Values from experiment

Experiment gives Sb2S3 (Pnma, load 0.98 N) a Vickers hardness of 0.581 GPa.